AuIn5Te8 (Eg = 0.77 eV) is a semiconductor.

Another example is CuTeCl, with an energy gap of about 1.4 eV.

CsInTe2 is a semiconductor with an energy gap of 2.16 eV.

Going from Cu0.68Ag0.3InTe2 to Tl2TeBr6, the energy gap rises from 0.9 eV to 2.06 eV.

Cd0.89Mn0.11Te has a wider energy gap (1.75 eV) than Ge8Sb2Te11 (0.58 eV).

It takes 0.2 eV to lift an electron across the energy gap of Bi0.3Sb1.7Te3.

It takes 0.46 eV to lift an electron across the energy gap of PbGd2Te4.

How wide is the energy gap in Pb0.85Sn0.15Te? It's 0.11 eV.